Values from experiment

In the laboratory, Cd0.83Zn0.17O (Fm-3m, rock salt, optical transmission and reflection) shows an optical gap of 2.88 eV. In the laboratory, Cu1.92O0.78N0.30 (Pn-3m, film, Tauc plot (direct allowed)) shows an optical gap of 2.0 eV. According to lab measurements, WS2 (P63/mmc, nanostructure, 1 layer, photoluminescence) has an optical gap of 2.01 eV. According to lab measurements, Cu2WS4 (I-42m, roughly, at an unstated temperature, by diffuse reflectance, on a powder) has an optical gap of 2.1 eV. According to lab measurements, RbIO3 (R3m, at an unstated temperature) has an optical gap of 4.0 eV. In the laboratory, WS1.88Te0.12 (P63/mmc, film, 1 layer, photoluminescence, 295 K) shows an optical gap of 1.91 eV. In the laboratory, Nd2O3 (P-3m1, at an unstated temperature, on a single crystal) shows an optical gap of 4.7 eV. According to lab measurements, Rb2TiCu2S4 (P42/mcm, at an unstated temperature, from optical measurements) has an optical gap of 2.19 eV. According to lab measurements, GaSe (P63/mmc, nanostructure, 1 layer, cathodoluminescence) has an optical gap of 3.3 eV. According to lab measurements, NdCuO2 (R-3m, powder) has an optical gap of 3.14 eV. In the laboratory, Sn0.986Sb0.014O2 (P42/mnm, doped, rutile, UV-Vis absorption) shows an optical gap of 4.28 eV. In the laboratory, LiVCuO4 (Imma, ellipsometry on cooling, along b) shows an optical gap of 2.15 eV. According to lab measurements, LaZnPO (P4/nmm, roughly, at an unstated temperature, by optical spectroscopy, on a film) has an optical gap of 1.7 eV. According to lab measurements, Cu1.73Zn0.27O (Pn-3m, film, ellipsometry) has an optical gap of 1.9 eV. In the laboratory, CaI2 (P-3m1, film, optical absorption, 77 K) shows an optical gap of 5.98 eV. According to lab measurements, Ca2FeClO3 (P4/nmm, from a direct-gap Tauc fit, at an unstated temperature, by optical absorption) has an optical gap of 2.19 eV.